CeSF
Band-gap energy: 2.08 eV

Bi1.1Sb0.9Te2S
Band-gap energy: 0.36 eV

CsAgCdS2
Band-gap energy: 2.42 eV

Ag5P(S2Cl)2
Band-gap energy: 2.71 eV

KCuLa2S6
Band-gap energy: 2.4 eV

CaS
Band-gap energy: 4.4 eV